KV3O8
Forbidden gap: 1.91 eV

CuGa0.3Al0.7O2
Forbidden gap: 2.1 eV

Ba3Fe2O5Cu2S2
Forbidden gap: 1.03 eV

SrPd3O4
Forbidden gap: 0.22 eV

RbWTaO6
Forbidden gap: 3.8 eV

Ba5(BO3)3F
Forbidden gap: 5.3 eV

Ba2ScSbO6
Forbidden gap: 4.2 eV

Tb4O4Se3
Forbidden gap: 1.38 eV

RbVO3
Forbidden gap: 3.1 eV

Sr2InSbO6
Forbidden gap: 4.2 eV